Experimental results

formula, source, electron mass [m_e]
CdTe (F-43m), lab-measured, 0.096
AgBr (Fm-3m), lab-measured, 0.2818
"GaP (F-43m, longitudinal)", lab-measured, 1.15
CuInS2 (I-42d), lab-measured, 0.16